EuFe2As2
Forbidden gap: 0 eV

EuMn2P2
Forbidden gap: 0.68 eV

KEuGeS4
Forbidden gap: 1.71 eV

EuAuSb
Forbidden gap: 0 eV